GaN (F-43m, film, spectroscopic ellipsometry) by measurement -> band gap 3.21 eV
WO3 (P21/c, film, monoclinic, photocurrent spectroscopy) by measurement -> band gap 2.75 eV
Te (P3221, optical absorption edge) by measurement -> band gap 0.3 eV
CsInSn2S6 (R-3m, powder, layered SnS2-derived, trigonal, UV-Vis diffuse reflectance, 300 K) by measurement -> band gap 2.47 eV